MoWC2 is metallic, so its band gap is 0 eV.

CuH3C4IN is a semiconductor whose band gap is about 2.28 eV.

YbC6 has a band gap of 0 eV. It is a metal.

K2HC3N3O3 (E_g = 4.94 eV) is a wide-gap material.